Another example is CsPb₂Br₅, with a band gap of 3.4 eV.

Pb₂Pd has no band gap: it is a metal.

Tl₄PbI₆ is a semiconductor with a band gap of around 2.35 eV.

The band gap of AgPbBiTe₃ (0.28 eV) is narrower than that of Sr1.31Pb0.69GeSe4 (1.65 eV).

Ca₂Pb's band gap is 0.46 eV.

Consider PbSbO₂I, which has a band gap of about 2.48 eV.

The band gap of Pb₃Nb₄O₁₃ is approximately 2.95 eV.

Pb₁₉As₂₆S₅₈ (Eg = 1.59 eV) is a semiconductor.

Consider Pb₄SeBr₆, which has a band gap of 1.6 eV.